It takes about 1.17 eV to lift an electron across the gap of Tl₂Sn₂S₅. For Tl₅Te₃, the gap is zero. The accepted value for the gap of TlInTe₂ is around 0.86 eV. Tl₂Ge₂Se₅ exhibits a gap of 2.0 eV. It takes 2.5 eV to lift an electron across the gap of CsTl0.9Cl3. Tl₄GeS₄ is a semiconductor. Its gap is 2.1 eV.